The forbidden gap is 1.12 eV for EuO and 1.47 eV for GaCuO2 (Pna21).